Zn0.07Ga0.93N0.93O0.07 is known to have a band gap of around 2.89 eV. Cu0.7Zn0.3 is metallic, so its band gap is 0 eV. Zn₅In₂S₈ possesses a band gap of about 2.84 eV. The band gap in Sr2Ni0.8Zn0.2TeO6 amounts to 3.76 eV.